Table 4. Bandgap of some solids
Material	$E_g$ (eV)
sodium nitrite	3.14
NaSnP	0.95
Na8Sn2(Ge2S6)2	2.06
NaYbSe2	1.9